Forbidden gap
- CsBa2GeS4Cl: 3.33 eV
- Cs3Bi2I6Cl3: 2.07 eV
- CoCl2: 3.35 eV
- BiOCl: 3.22 eV
- Re6Se8Cl2: 1.58 eV
- Cs2SnCl2.68Br3.32: 3.55 eV
- Cs2NaBiCl6: 3.42 eV
- NaBi3O4Cl2: 3.04 eV
- CuBiSCl2: 1.44 eV
- Sb4Cl2O5: 3.4 eV